Measured properties

TiOF (P42/mnm) | lab-measured | unit cell a = 4.651 Å, c = 3.013 Å